As measured, K2SmMoPO8 (Ibca, 298 K) is found to have a unit cell of a = 7.004 Å, b = 12.345 Å, c = 19.733 Å, 16.41 Å³ per atom.
As measured, Ba3Sc2O5Cl2 (I4/mmm, powder) is found to have a unit cell of a = 4.207 Å, c = 24.544 Å.
BaFeSi4O10 (P4/ncc) was studied experimentally, and its unit cell equals a = 7.516 Å, c = 16.077 Å, 14.19 Å³ per atom.
As measured, CuH9C6ClO5 (P21/c, 296 K) is found to have a unit cell of 10.23 Å³ per atom.
As measured, CoFeMnAl (F-43m, 300 K) is found to have a unit cell of a = 5.786 Å.
Sr2TiSi2O8 (P4bm, 293 K) was studied experimentally, and its unit cell equals a = 8.32 Å, c = 5.024 Å, 13.38 Å³ per atom.
As measured, MgP2H16O10 (I41/acd) is found to have a unit cell of a = 10.33 Å, c = 20.38 Å, 9.37 Å³ per atom.
As measured, BaI2 (Pnma) is found to have a unit cell of a = 8.922 Å, b = 5.304 Å, c = 10.695 Å.
CsZnBP2O8 (P-1) was studied experimentally, and its unit cell equals 14.38 Å³ per atom.
As measured, Nd2TeS2 (P-3m1) is found to have a unit cell of a = 4.611 Å, c = 7.695 Å, 28.33 Å³ per atom.
Ba4Ru3O10 (Cmce, 300 K) was studied experimentally, and its unit cell equals b = 13.257 Å.
As measured, ErMnO3 (Pnma, powder, 300 K) is found to have a unit cell of a = 5.799 Å.
EuSnAu (Imm2) was studied experimentally, and its unit cell equals a = 4.791 Å, b = 38.336 Å, c = 8.201 Å, 25.10 Å³ per atom.
As measured, HgH4C6S2N4 (C2/c, 100 K) is found to have a unit cell of 13.80 Å³ per atom.
MoTe2 (P21/m, 1T' monoclinic, 300 K) was studied experimentally, and its unit cell equals b = 3.469 Å, c = 13.86 Å.
As measured, Li0.96Mn0.03Na0.01Nb0.82Ta2.18O8 (P21/c, 293 K) is found to have a unit cell of a = 7.442 Å, b = 5.049 Å.
As measured, CaSO4 (P6222) is found to have a unit cell of a = 6.969 Å, c = 6.303 Å, 14.73 Å³ per atom.
As measured, Ca3Al2Si3O12 (Ia-3d, 156 K) is found to have a unit cell of a = 11.842 Å, 10.38 Å³ per atom.
As measured, NaMnP2H10NO10 (Cc) is found to have a unit cell of 9.02 Å³ per atom.
C3H6O (P21/c, 240 K) was studied experimentally, and its unit cell equals 8.99 Å³ per atom.
As measured, Nb0.9Ta0.1Se2 (P63/mmc) is found to have a unit cell of a = 3.443 Å, c = 12.52 Å.
BaYSi4N7 (P63mc) was studied experimentally, and its unit cell equals a = 6.021 Å, c = 9.803 Å, 11.84 Å³ per atom.
Bi2Mo2O9 (P21/c) was studied experimentally, and its unit cell equals 14.81 Å³ per atom.
As measured, Sr2MnGaO5 (Ima2) is found to have a unit cell of a = 16.19 Å, b = 5.513 Å, c = 5.371 Å, 13.32 Å³ per atom.